| Compound | $E_g$ (eV) |
|---|---|
| SrSn0.8Al0.2O3 | 4.0 |
| SrTiO₃ | 3.2 |
| Ti(SnO₂)₂ | 1.5 |
| HoCrO₃ | 3.29 |